Measured properties

## NiH20S2N2O14 (P21/c, 298 K)
Experimental results
unit cell: 8.78 Å³ per atom

## BaFe0.89F4 (Cmc21)
Experimental results
unit cell: a = 4.259 Å, b = 14.964 Å, c = 5.768 Å

## UGe3 (Pm-3m)
Experimental results
unit cell: a = 4.206 Å, 18.60 Å³ per atom

## Cs2KYF6 (Fm-3m)
Experimental results
unit cell: a = 9.445 Å, 21.06 Å³ per atom